How wide is the band gap in P2Pd3S8? It's 2.12 eV.

ErPdSb's band gap is around 0.28 eV.

For La3Pd4Si4, the band gap is zero.

Cu3Pd has no band gap: it is a metal.